For YNi₄B, the band gap is zero. For Ni(CN)₂, Eg = 2.0 eV.